Band-gap energy
- Nb₃Br₈: 0.37 eV
- AgNb0.35Ta0.65O3: 3.0 eV
- CoNb₃S₆: 0 eV
- LaNbO₄: 4.35 eV
- Nb₃Ag: 0 eV
- NbB: 0 eV
- KTa0.5Nb0.5O3: 3.6 eV
- LiNb0.25Ta0.75O3: 4.18 eV
- NbBr₅: 2.0 eV
- Sr₅Nb₄O₁₅: 4.04 eV